| Crystal | Band gap (eV) |
|---|---|
| aluminum nitride (AlN) | 6.2 |
| uranium dialuminide | 0 |
| vanadium aluminium carbide (V2AlC) | 0 |
| ytterbium orthoaluminate | 5.0 |